| Compound | Band gap (eV) |
|---|---|
| CuTeCl | 1.4 |
| Sr2CaTeO6 | 3.75 |
| Sm2Te3 | 0.7 |
| PbTe0.6Se0.35S0.05 | 0.31 |
| SnTe(PbSe)4 | 0.14 |
| TeO2 | 3.8 |